compound, source, value [meV/GPa]
"BaFe2As2 (I4/mmm, tetragonal, 300 K): mean Fe phonon energy, out-of-plane polarization", measured, 0.45
"CdIn2S4 (Fd-3m, cubic spinel, 300 K): dEg/dP of direct gap, linear up to 10 GPa", measured, 70
"Ga2HgSe4 (I-4): Pressure coefficient dEg/dP of the direct band gap of defect-chalcopyrite HgGa2Se4 under hydrostatic compression (not biaxial strain), linear fit below 3 GPa, uncertainty 4 meV/GPa; positive means the gap widens on compression (data of Gomis et al. 2015)", measured, 31
"InP (P63mc, nanostructure): Linear hydrostatic pressure coefficient of the fundamental band gap (A transition) of wurtzite InP, from room-temperature photoluminescence fitted as E0 + alpha*P + beta*P^2; positive means the gap widens under compression (uncertainty 0.5 meV/GPa)", measured, 88.2